Take the bandgap of Y4S3(Si2O7) to be about 3.6 eV.

YBi is a metal, with no bandgap.

The bandgap in Cs2LiYCl6 amounts to around 7.5 eV.

Y3Ir is a metal (E_g = 0 eV).

YSi is a metal, with no bandgap.

YPO4 exhibits a bandgap of about 8.1 eV.